Experiment gives SrCO3 (Pnma) an elastic constant C66 of 28.6 GPa. Experiments find that BeO (P63mc) has an elastic constant C66 of 167 GPa. Experiment gives BaBrF (P4/nmm) an elastic constant C66 of 24.7 GPa. Experiments find that Mg2SiO4 (Pnma) has an elastic constant C66 of 65.15 GPa.